Laboratory data

Experiment gives Zr6.22Mn0.73Te2.05 (P-62m) a unit cell of a = 7.728 Å, c = 3.687 Å.

Experiments find that Co2.667Ni0.333Sn2S2 (R-3m) has a unit cell of a = 5.375 Å, c = 13.188 Å.

Experiment gives Cs3NiF7 (P4/mbm) a unit cell of a = 8.307 Å, c = 6.192 Å, 19.42 Å³ per atom.

Experiments find that YV6Sn6 (P6/mmm, MgFe6Ge6-type hexagonal, 300 K) has a unit cell of a = 5.52 Å, c = 9.168 Å.

Experiment gives C4H6O3N4 (P21/c, 232 K) a unit cell of 8.92 Å³ per atom.

Experiments find that V4Cu3AgO12 (Im-3, 300 K) has a unit cell of a = 7.279 Å, 9.64 Å³ per atom.

Experiments find that LiEu3SiCl3O4 (Pmna) has a unit cell of a = 9.47 Å, b = 6.995 Å, c = 13.68 Å, 18.88 Å³ per atom.

Experiments find that C6H4Br5Mo2S4 (R-3, 300 K) has a unit cell of a = 16.877 Å, c = 14.94 Å, 19.50 Å³ per atom.

Experiments find that C10H7N3S2 (P21/m) has a unit cell of 11.91 Å³ per atom.

Experiments find that NiSi3P4 (I-42m, powder, tetragonal famatinite type, 300 K) has a unit cell of a = 5.155 Å, c = 10.345 Å.

Experiments find that CePdPb (P-62m) has a unit cell of a = 7.75 Å, c = 4.14 Å.

Experiment gives YFe5CoGe6 (Cmcm, 295 K) a unit cell of a = 8.075 Å, b = 17.701 Å, c = 5.123 Å.